Pb2.2Sn0.8O4 exhibits a bandgap of approximately 2.5 eV. Pb2Nb2Se4O15 is a wide-gap material with a bandgap of about 3.15 eV. InPb has a bandgap of 0 eV. It is a metal. Take the bandgap of RbPb2Nb3O10 to be 2.6 eV. The bandgap of Ca2Pb is approximately 0.46 eV. Pb0.4Ca0.3Sr0.3MoO4 is characterized by a bandgap of 3.4 eV. Another example is PbCrO4, with a bandgap of about 2.3 eV. The accepted value for the bandgap of Sb2PbO6 is about 3.54 eV. The accepted value for the bandgap of Pb2MoO5 is 4.25 eV. How wide is the bandgap in H4Pb3C4Br4O4? It's 3.71 eV.